Strontium monosulfide is a wide-gap material whose band gap is 4.1 eV. The band gap in Sr(SbO₃)₂ amounts to around 5.0 eV. Sr₄Ta₂O₉ is a wide-gap material with a band gap of around 4.81 eV. Sr₂TaInO₆ ($E_g$ = 3.84 eV) is a wide-gap material. Take the band gap of Sr₃SiO to be approximately 0.84 eV. Strontium boride (SrB₆) is characterized by a band gap of 1.0 eV.